| Crystal | $E_g$ (eV) |
|---|---|
| MgBi2O6 | 1.8 |
| MgO | 7.8 |
| Bi2InTaO7 | 2.81 |
| Cd0.5Ca0.5O | 2.83 |
| Bi5O7I | 2.59 |
| Ca3GeO | 0.8 |